Measured properties

When TlInTe2 (I4/mcm, powder, tetragonal TlSe-type (B37)) is measured, the unit cell is a = 8.48 Å, c = 7.189 Å.

Researchers measured SrV3O7 (Pmmn, 200 K) and found that its unit cell is a = 5.293 Å, b = 10.537 Å, c = 5.289 Å, 13.41 Å³ per atom.

When TcCl4 (Pbca, 100 K) is measured, the unit cell is a = 6.011 Å, b = 11.531 Å, c = 13.933 Å, 24.14 Å³ per atom.

When Y4MnGa6Ge6 (Im-3m, 100 K) is measured, the unit cell is a = 8.562 Å, 18.46 Å³ per atom.

Researchers measured La0.65Ce0.05Sr0.3Mn0.95Cu0.05O3 (R-3c, ceramic, rhombohedral perovskite, hexagonal setting, 300 K) and found that its unit cell is a = 5.5 Å, c = 13.355 Å.

Researchers measured Cr1.8Y0.2AlC (P63/mmc) and found that its unit cell is a = 2.917 Å, c = 12.86 Å.

Researchers measured MnB2 (P6/mmm, powder) and found that its unit cell is a = 3.006 Å, c = 3.037 Å.

When C4H6LiN3O6 (P-1, 298 K) is measured, the unit cell is 9.56 Å³ per atom.

When CrH12PdN4O4 (I41/amd) is measured, the unit cell is a = 7.318 Å, c = 15.289 Å, 9.30 Å³ per atom.

Researchers measured C14H19NO5 (P1, 296 K) and found that its unit cell is 9.53 Å³ per atom.

When RbAg5S3 (P-62c, 296 K) is measured, the unit cell is a = 13.296 Å, c = 8.006 Å, 22.70 Å³ per atom.

Researchers measured Nb0.6Ta0.4Se2 (P63/mmc) and found that its unit cell is a = 3.44 Å, c = 12.63 Å.

When SmFe0.5Ru0.5AsO0.85F0.15 (P4/nmm, tetragonal ZrCuSiAs-type (1111), 300 K) is measured, the unit cell is a = 3.996 Å, c = 8.34 Å.

When HfNbTaTiWC5 (Fm-3m, ceramic, rock-salt high-entropy carbide) is measured, the unit cell is a = 4.434 Å.

Researchers measured Fe3P2O8 (P21/c, 60 K) and found that its unit cell is 11.52 Å³ per atom.

Researchers measured CuPtF6 (P-1) and found that its unit cell is a = 4.952 Å, b = 4.985 Å, c = 9.624 Å.